Cs4PbCl6 has a band gap of around 4.37 eV.

Another example is PbCrO4, with a band gap of approximately 2.3 eV.

The conduction band of Pb2GeSe4 lies about 1.42 eV above its valence band.

Pb0.1Cd0.9I2 is a semiconductor. Its band gap is 2.96 eV.

The band gap of Pb2P2S6 is 2.57 eV.

PbBi0.4Sb1.6Te4's band gap is 0.16 eV.

For Pb0.85Sn0.15Te, the band gap is 0.11 eV.

E_g(SnTe(PbSe)4) = 0.14 eV.

Cu2PbSiS4 is characterized by a band gap of 1.69 eV.

PbBi2O6's band gap is approximately 1.92 eV.